Values from experiment

V2Ni3O8 (Cmce, powder): Share of Ni replaced by Cu at which the ferroelectric, incommensurate antiferromagnetic order of Ni3V2O8 (below 6.3 K when undoped) is no longer found; it is still present at 5 at% Cu | measured | value 10 at% Cu on the Ni sites